SnCu5 is a metal (Eg = 0 eV). What is the band gap of copper nickel tin selenide (Cu2NiSnSe4)? It is 1.1 eV. Another example is CuGaSnSe4, with a band gap of approximately 1.42 eV. Another example is RbCuTeS3, with a band gap of about 1.95 eV. Cu2PHO5 is a wide-gap material with a band gap of approximately 3.2 eV. CuCr2Se4 is a metallic conductor, and has no band gap. Cu0.75Ni0.25 is a metallic conductor, and has no band gap. Al2Cu is a metallic conductor, and has no band gap. Cu3YTe3 has a 0.72 eV band gap. Cu3Al2 is a metallic conductor, and has no band gap.